Y is a metallic conductor, and has no gap.

The gap of YNi4B is 0 eV, as it is metallic.

Y2S3 is characterized by a gap of 2.58 eV.

The gap of CuY is 0 eV, as it is metallic.

Y3Ni has no gap: it is a metal.

BiSbYO4Cl is a semiconductor with a gap of approximately 2.35 eV.

The gap in CuYO2 amounts to 3.5 eV.

YNbO4 has a 4.4 eV gap.

The conduction band of YCrB4 lies around 0.2 eV above its valence band.

It takes approximately 2.0 eV to lift an electron across the gap of LaS3Y.